Another example is Ca2GeGa2S6O, with a forbidden gap of around 3.15 eV.

How wide is the forbidden gap in PbBiO2Br? It's about 2.47 eV.

With a forbidden gap of 3.67 eV, La4Ge3S6O6 is a wide-gap material.

AgBiO3 is characterized by a forbidden gap of 0.87 eV.

For SnPbO3, the forbidden gap is around 2.8 eV.

Ag2SeO3 is characterized by a forbidden gap of 3.72 eV.

MgO ($E_g$ = 7.8 eV) is an insulator.

YCuOSe ($E_g$ = 2.58 eV) is a semiconductor.

HfO2 is an insulator whose forbidden gap is 5.8 eV.

BaTi2O5 has a forbidden gap of approximately 3.4 eV.